Measured properties

As measured, WS1.66Se0.40 (P-6m2, 1 layer, A exciton absorption peak) is found to have an optical gap of 1.9 eV.
Li2TeS3 (P21/c, at an unstated temperature, from the optical absorption spectrum) was studied experimentally, and its optical gap equals 1.9 eV.
As measured, CaMnO3 (Pnma, at room temperature, from the onset of optical conductivity) is found to have an optical gap of 1.6 eV.
Sr3SbN (Pm-3m, at an unstated temperature, by diffuse reflectance, on a powder) was studied experimentally, and its optical gap equals 1.1 eV.
TaCu3Se4 (P-43m, at an unstated temperature, by optical absorption) was studied experimentally, and its optical gap equals 2.4 eV.
SiH0.8O0.1Cl0.1 (P-3m1, diffuse reflectance) was studied experimentally, and its optical gap equals 2.5 eV.
Al0.56In0.03Ga0.41N (P63mc, spectroscopic ellipsometry, in the basal plane, 295 K) was studied experimentally, and its optical gap equals 4.6 eV.
In1.94Ti0.06O3 (Ia-3, film, optical transmission) was studied experimentally, and its optical gap equals 3.8 eV.
BaIBr (Pnma, exciton peak in the excitation spectrum of self-trapped exciton emission, 78 K) was studied experimentally, and its optical gap equals 5.3 eV.
Cs2SnCl6 (Fm-3m, diffuse reflectance) was studied experimentally, and its optical gap equals 4.7 eV.
As measured, RbYS2 (R-3m, at room temperature, from photoluminescence excitation spectra, on an Eu-doped single crystal) is found to have an optical gap of 4.0 eV.
As measured, MoO3 (Pnma, taking the transition as indirect, at an unstated temperature, from a Tauc plot, on a film) is found to have an optical gap of 3.0 eV.